Gap
- Cu3SbSe3: 0.95 eV
- NaAsSe2: 1.87 eV
- NbCu3Se4: 2.14 eV
- Cu1.97Zn0.98Ge0.09Si0.93Se4: 2.04 eV
- Cd4GeSe6: 1.77 eV
- LaBiSSeO: 0.5 eV
- Ga0.8In1.2Se3: 2.19 eV
- RbPbPSe4: 2.07 eV
- KSc(SeO3)2: 5.4 eV
- Sr2V2Se3O13: 2.96 eV